The band gap is 5.5 eV in Lu2O3, against 3.21 eV in Lu0.5Pr0.5VO4. B4LuRu4 has a band gap of 0 eV. It is a metal. The band gap of LuCo3B2 is 0 eV, as it is metallic. The band gap in Lu2S3 amounts to 3.18 eV. LuCu2Si2 is metallic, so its band gap is 0 eV. LuAl3 is a metal (Eg = 0 eV). LuNi4P2 is a metal, with no band gap. Another example is AgLu(MoO4)2, with a band gap of 3.08 eV. Another example is ZnLu2S4, with a band gap of 3.7 eV.